Experimental results

| formula | unit cell, experimental |
|---|---|
| Ba2MnB6O12 (R-3) | a = 7.11 Å, c = 16.95 Å, 11.8 Å³ per atom |
| BaGaSi (P6/mmm) | a = 4.26 Å |
| Zr2SB (P63/mmc, powder, 293 K) | a = 3.5 Å, c = 12.27 Å |
| Cs2Sn0.95Te0.05Cl6 (Fm-3m, vacancy-ordered double perovskite) | a = 10.38 Å |
| FeP3H6O6 (R-3, 293 K) | a = 11.28 Å, c = 9.64 Å, 11.1 Å³ per atom |
| EuCo0.6Ni1.4P2 (I4/mmm) | a = 3.93 Å, c = 9.5 Å |
| DyMn4Cr2Ge6 (P6/mmm) | a = 5.19 Å, c = 8.19 Å |
| LiPrEuH2O2 (I4/mmm, powder, K2NiF4-type tetragonal) | a = 3.6 Å, c = 13.08 Å |
| MgMoN2 (P63/mmc, powder) | a = 2.91 Å, c = 10.55 Å |
| CeCuSn (P63mc, powder, NdPtSb type (low-temperature alpha)) | a = 4.58 Å, c = 7.86 Å |
| AgBi2Se3Cl (P21/m) | a = 7.97 Å, b = 4.11 Å, c = 11.13 Å |
| Na5HfAs3 (P21/c) | 24.5 Å³ per atom |
| MnCoGe (P63/mmc) | a = 4.07 Å, c = 5.28 Å |
| Ga2Te5 (I4/m) | a = 7.91 Å, c = 6.85 Å |
| WN2 (R-3m) | a = 2.89 Å, c = 16.4 Å, 13.2 Å³ per atom |
| LiSr4(BN2)3 (Im-3m) | a = 7.46 Å |
| SnO2 (P42/mnm, powder, rutile, tetragonal) | a = 4.74 Å, c = 3.19 Å |
| TaNO (I41/amd, 295 K) | a = 3.92 Å, c = 10.11 Å |
| Zr4Rh2O (Fd-3m, powder, 295 K) | a = 12.38 Å |
| NiC2O6 (C2/c) | 13.7 Å³ per atom |
| ErFe3B4O12 (R32, 296 K) | a = 9.57 Å, c = 7.59 Å, 10.0 Å³ per atom |
| Na2SnC4O8 (C2/c) | 12.7 Å³ per atom |
| Ca5Si2SO12 (Pnma) | a = 6.86 Å, b = 15.39 Å, c = 10.18 Å, 13.4 Å³ per atom |
| C11H9N2O2 (P-1, 296 K) | 9.5 Å³ per atom |